{"formula": "Tl(NiSe)2 (I4/mmm, in the basal plane, 300 K)", "source": "experimental", "plasma energy [eV]": 4.51}
{"formula": "TaTe2 (C2/m, in the basal plane, 300 K)", "source": "experimental", "plasma energy [eV]": 2.83}
{"formula": "EuB6 (Pm-3m, 20 K)", "source": "experimental", "plasma energy [eV]": 0.409}
{"formula": "In (I4/mmm)", "source": "experimental", "plasma energy [eV]": 10.9}
{"formula": "PdTe2 (P-3m1, in the basal plane, 10 K)", "source": "experimental", "plasma energy [eV]": 4.5}
{"formula": "ZrSiS (P4/nmm, in the basal plane, 300 K)", "source": "experimental", "plasma energy [eV]": 2.98}
{"formula": "Li (Im-3m, by fitting optical data)", "source": "experimental", "plasma energy [eV]": 6.4}
{"formula": "GdCuAl3 (I4mm, in the basal plane, 295 K)", "source": "experimental", "plasma energy [eV]": 3.38}